The forbidden gap is 0.25 eV for Pb0.97Ge0.03Se, 0 eV for CeTiGe, 1.78 eV for Cu1.95Zn1.00Ge0.37Si0.64Se4 and 3.2 eV for Pb₅Ge₃O₁₁.